Band gap
- Sr3SiO: 0.84 eV
- Li2PdO3: 2.29 eV
- Nb8Cu2O21: 1.65 eV
- lithium platinate: 2.3 eV
- Ba5(BO3)3F: 5.3 eV
- Ca4Al2O6Fe2As2: 0 eV
- La5Cu6.33O4S7: 2.0 eV
- tantalum(V) oxide: 4.0 eV
- yttrium scandium aluminium garnet (Y3Sc2Al3O12): 6.0 eV
- Ba2Ti2Fe2As4O: 0 eV